Energy gap
- Li₄WO₅: 4.0 eV
- tungsten trioxide (WO₃): 2.7 eV
- As₃W₂: 0 eV
- CsZn0.25W1.75O6: 3.5 eV
- tungsten monoboride (WB): 0 eV
- xenon: 9.3 eV
- YVSe₂O₈: 2.7 eV
- Y₂C₂Br₂: 0 eV
- YMO (YMnO₃): 1.28 eV
- Ir₂Y₃: 0 eV